Researchers measured NdB6 (Pm-3m) and found that its unit cell is a = 4.128 Å.
When GdRh3B (Pm-3m, powder, cubic perovskite) is measured, the unit cell is a = 4.191 Å.
When Re0.77Mo0.23 (I-43m, 295 K) is measured, the unit cell is a = 9.585 Å.
Researchers measured MgCrFeO4 (Fd-3m) and found that its unit cell is a = 8.35 Å.
When C5H5NO3S (P21/c, 298 K) is measured, the unit cell is a = 5.428 Å.
When Na10SrSn12 (I-43m, 293 K) is measured, the unit cell is a = 11.218 Å, 30.69 Å³ per atom.
Researchers measured MgSiO3 (Pbca) and found that its unit cell is a = 5.203 Å, b = 18.211 Å, c = 8.81 Å, 10.43 Å³ per atom.
Researchers measured Ca2VClO4 (Pbcm) and found that its unit cell is a = 6.311 Å, b = 7.14 Å, c = 11.052 Å, 15.56 Å³ per atom.
When C2H5O2N (P21/c, 23 K) is measured, the unit cell is 7.58 Å³ per atom.
Researchers measured SnO2 (P42/mnm, film) and found that its unit cell is a = 4.748 Å, c = 3.195 Å.
When KCu3S2ClO9 (Pna21) is measured, the unit cell is a = 9.741 Å, b = 12.858 Å, c = 7.001 Å, 13.70 Å³ per atom.
When Ca1.975Sr0.025SiO4 (P21/c) is measured, the unit cell is a = 5.511 Å, b = 6.762 Å.
Researchers measured LaCuSO (P4/nmm, powder) and found that its unit cell is a = 3.996 Å, c = 8.517 Å.
Researchers measured ThOs2Si2 (I4/mmm) and found that its unit cell is c = 9.81 Å.
When TlTaSe3 (Pnma) is measured, the unit cell is a = 9.554 Å, b = 3.624 Å, c = 14.727 Å.
Researchers measured Ag5SbS4 (Cmc21) and found that its unit cell is a = 7.873 Å, b = 12.467 Å, c = 8.583 Å, 21.06 Å³ per atom.
When MnInO3 (P63cm, 10 K) is measured, the unit cell is a = 5.883 Å, c = 11.48 Å.
When Ca2Co2O5 (Pbcm, 300 K) is measured, the unit cell is a = 5.29 Å, b = 10.955 Å, c = 14.924 Å, 12.01 Å³ per atom.
Researchers measured Li2.6As0.6Se0.4 (Fm-3m) and found that its unit cell is a = 6.14 Å.
When SrH2C2O4 (P212121, 100 K) is measured, the unit cell is a = 6.836 Å, b = 7.208 Å, c = 8.737 Å, 11.96 Å³ per atom.
When NdLaI4 (C2/c) is measured, the unit cell is c = 7.403 Å.
Researchers measured Na4H2RuN6O13 (C2/c, 293 K) and found that its unit cell is 11.95 Å³ per atom.
Researchers measured AgSmMo2O8 (I-4) and found that its unit cell is a = 5.275 Å, c = 11.559 Å.
When CsPb2Cl0.93Br4.07 (I4/mcm) is measured, the unit cell is a = 8.421 Å, c = 15.178 Å.
Researchers measured ErB2Rh3 (C2/m) and found that its unit cell is 12.85 Å³ per atom.
Researchers measured Sr4V2(Se2O7)3 (Fdd2, 296 K) and found that its unit cell is a = 12.158 Å, b = 25.161 Å.
When TbTiSi (P4/nmm, powder) is measured, the unit cell is c = 7.579 Å.
Researchers measured BaVS3 (Cmc21, powder, orthorhombic, 100 K) and found that its unit cell is a = 6.751 Å, b = 11.485 Å, c = 5.597 Å.
When Ba3N (P63/mcm) is measured, the unit cell is a = 7.642 Å, c = 7.05 Å.
When Ag2Mo2O7 (P-1) is measured, the unit cell is 13.37 Å³ per atom.
Researchers measured WSe2 (P63/mmc, powder, 2H hexagonal, 300 K) and found that its unit cell is a = 3.287 Å, c = 12.983 Å.
Researchers measured Pb7Br2F12 (P-6, 293 K) and found that its unit cell is a = 10.356 Å, c = 4.022 Å, 17.79 Å³ per atom.